Band-gap energy
- Rb4GeP4S12: 3.0 eV
- Ge5Ir3Y2: 0 eV
- RbBiGeS4: 2.23 eV
- Ru2Ge3 (high-temperature): 0.34 eV
- Tl2Ge2S5: 2.6 eV
- Li2SrGeS4: 3.75 eV
- Ti2GeC: 0 eV
- EuGePt: 0 eV
- Na2In2GeS6: 3.17 eV
- BeGeN2: 4.9 eV